Measured properties

KIO3 (P1) by measurement -> unit cell a = 7.744 Å, b = 7.718 Å, c = 7.733 Å
LaP4H4NO8F8 (P21/c, 273 K) by measurement -> unit cell 13.44 Å³ per atom
CsUF6 (R-3, powder) by measurement -> unit cell c = 8.439 Å
Cd0.9Ni0.1S (P63mc, nanostructure) by measurement -> unit cell a = 4.112 Å, c = 6.695 Å
C10N3Cl5 (P2/c, 100 K) by measurement -> unit cell 15.38 Å³ per atom
GdInAu2 (Fm-3m) by measurement -> unit cell a = 6.94 Å, 20.89 Å³ per atom
SrSmCuS3 (Pnma, powder) by measurement -> unit cell a = 10.428 Å, b = 3.986 Å, c = 12.932 Å
C30H12O4 (P-1, 298 K) by measurement -> unit cell a = 9.009 Å, b = 9.437 Å, c = 12.056 Å
Fe2TeO6 (P42/mnm) by measurement -> unit cell a = 4.606 Å, c = 9.092 Å, 10.71 Å³ per atom
AlHO2 (Pnma) by measurement -> unit cell a = 9.425 Å
K3NaFeCl6 (R-3c, 84 K) by measurement -> unit cell a = 11.922 Å, c = 13.761 Å, 25.66 Å³ per atom
Zn2Pr3Sb3O14 (R-3m, powder, tripod kagome, rhombohedral pyrochlore derivative, hexagonal setting, 300 K) by measurement -> unit cell a = 7.476 Å, c = 17.42 Å
VO2 (P42/mnm, film, 140 nm) by measurement -> unit cell c = 2.859 Å
Bi4Ti3O12 (Aea2, powder, orthorhombic Aurivillius (m = 3), B2cb, B2cb setting, 295 K) by measurement -> unit cell a = 5.446 Å, b = 5.409 Å, c = 32.838 Å
C7H6N4O4 (P-1, 295 K) by measurement -> unit cell 10.30 Å³ per atom
Ga1.9Fe0.1O3 (C2/m, monoclinic beta) by measurement -> unit cell b = 3.053 Å
AgBi2F12 (P-1) by measurement -> unit cell 15.20 Å³ per atom
GdCo4B (P6/mmm, polycrystal) by measurement -> unit cell c = 6.885 Å
CePdMg (P-62m) by measurement -> unit cell a = 7.651 Å, c = 4.103 Å
Ca2Al2O5 (Ima2, powder) by measurement -> unit cell b = 5.4 Å
Fe3GeTe2 (P63/mmc, hexagonal layered) by measurement -> unit cell a = 3.991 Å, c = 16.396 Å
Ca2CrWO6 (P21/c, powder) by measurement -> unit cell b = 5.45 Å
C6H12O2N2S (P-1, 296 K) by measurement -> unit cell 8.89 Å³ per atom
ScPtSn (P-62c, polycrystal) by measurement -> unit cell a = 7.392 Å, c = 7.274 Å